| Crystal | Bandgap (eV) |
|---|---|
| iron thiosilicate | 1.54 |
| Na₂SrSiS₄ | 3.87 |
| Cu₂SiS₃ | 2.56 |
| YbPd₂Si₂ | 0 |
| Si0.096Ge0.882Sn0.022 | 0.74 |
| LaRhSi₂ | 0 |